composition	unit cell (lab-measured)
Ti2FeS2Se2 (C2/m)	b = 3.503 Å
CaTiO3 (Pnma, powder)	a = 5.439 Å, b = 7.642 Å, c = 5.382 Å
Ni50Ti10Hf40 (Cmcm, 295 K)	a = 3.151 Å, b = 9.634 Å, c = 4.092 Å
EuTe (Fm-3m)	a = 6.572 Å, 35.48 Å³ per atom
AgVO3 (C2/c)	a = 10.437 Å, b = 9.897 Å, c = 5.532 Å
Rb3B12H12I (R-3m)	a = 10.404 Å, c = 11.555 Å, 12.90 Å³ per atom
NiP2 (C2/c)	14.50 Å³ per atom
Ba2DySbO6 (Fm-3m)	a = 8.431 Å, 14.98 Å³ per atom
BiF3 (Fm-3m, 295 K)	a = 5.785 Å, 12.10 Å³ per atom
CuFeS2 (I-42d, powder, chalcopyrite, tetragonal, 300 K)	a = 5.29 Å, c = 10.422 Å
Co1.5Fe1.5Si (Fm-3m, 295 K)	a = 5.64 Å
CoC5O3N5H5 (P-1, 150 K)	10.08 Å³ per atom